[experimental] LaOBiS2 (P4/nmm, ceramic, layered BiS2-type, ultraviolet photoemission, 300 K): band gap = 1.1 eV
[experimental] MnCu2GeSe4 (Pmn21): band gap = 1.48 eV
[experimental] MnCr2O4 (Fd-3m, optical conductivity onset from reflectivity, 10 K): band gap = 2.5 eV
[experimental] Li2SrTa2O7 (I4/mmm, powder, diffuse reflectance): band gap = 3.9 eV
[experimental] Fe(IO3)3 (P63, powder, optical absorption): band gap = 2.1 eV
[experimental] AgIn0.95Sn0.05O2 (R-3m, 3-layer polytype, diffuse reflectance): band gap = 2.05 eV
[experimental] Cu3BiS3 (P212121, film, orthorhombic, optical absorption): band gap = 1.67 eV
[experimental] PbTa4O11 (R3, powder): band gap = 3.8 eV
[experimental] PbI2 (R-3m, film, 1 layer, scanning tunnelling spectroscopy): band gap = 2.98 eV
[experimental] FeTe2 (Pnnm, electrical transport): band gap = 0.35 eV
[experimental] LaScO3 (Pnma, onset of optical conductivity): band gap = 6.0 eV
[experimental] BaZrO3 (Pm-3m, powder, diffuse reflectance, 295 K): band gap = 4.97 eV